Experimental results

When Li2PdF6 (P21/c) is measured, the unit cell is 10.73 Å³ per atom.
When FeAu8 (Fm-3m) is measured, the unit cell is a = 4.041 Å.
Researchers measured TaAgSe2O7 (Cmcm, 295 K) and found that its unit cell is b = 7.828 Å.
When USb2O6 (C2/m) is measured, the unit cell is a = 13.49 Å, b = 4.003 Å, c = 5.142 Å.
When La3SnN (Pm-3m, powder) is measured, the unit cell is a = 5.095 Å.
When In2Te2H2SO11 (C2/c, 293 K) is measured, the unit cell is 13.00 Å³ per atom.
When Ba2EuSbO6 (Fm-3m) is measured, the unit cell is a = 8.489 Å, 15.29 Å³ per atom.
Researchers measured LiMg2H7Ru (P63/mmc) and found that its unit cell is a = 4.7 Å, c = 10.667 Å, 9.28 Å³ per atom.